Going from KTiAsO5 to lithium hexatitanate (Li2Ti6O13), the bandgap rises from 3.29 eV to 3.52 eV. For TiRh, the bandgap is zero. The bandgap in KLaTiO4 amounts to around 4.09 eV.